It takes approximately 2.93 eV to lift an electron across the band gap of Ba2TeO.

For NiOOH, the band gap is 1.75 eV.

AgIn(WO4)2 (Eg = 3.12 eV) is a wide-gap material.

UO2 is known to have a band gap of 2.1 eV.

SrCu2O2's band gap is 3.3 eV.

The valence and conduction bands of Sr3Al2O6 are separated by 6.3 eV.

Eg(Ba0.4Sr0.6Nb2O6) = 3.35 eV.

The accepted value for the band gap of BaSi2O2N2 is around 6.6 eV.

Take the band gap of Bi2CrO6 to be about 2.05 eV.

It takes around 4.0 eV to lift an electron across the band gap of AgCNO.